Experimental results

## MgH2 (P42/mnm, 298.15 K)
Experimental results
standard entropy: 30.63 J/(mol K)

## TiAl3 (I4/mmm, powder, 298.15 K)
Experimental results
standard entropy: 92.4 J/(mol K)

## PbSO4 (Pnma, 298.15 K)
Experimental results
standard entropy: 148.5 J/(mol K)

## Bi4Te3 (R-3m, powder, 298 K)
Experimental results
standard entropy: 385.2 J/(mol K)